Ce3Sb4Au3 is a narrow-gap material whose energy gap is around 0.07 eV. CePd2Ga is a metal, with no energy gap. Cerium(III) nitride is a metal (E_g = 0 eV). CeRh2Si2 has no energy gap: it is a metal. E_g(dicerium trisulfide) = 2.0 eV. CeBe13 has no energy gap: it is a metal. Dicerium tricarbide (Ce2C3) is metallic, so its energy gap is 0 eV. For CeRu2Ge2, the energy gap is zero. Cerium(III) telluride (Ce2Te3)'s energy gap is approximately 1.2 eV. CeTiGe has no energy gap: it is a metal.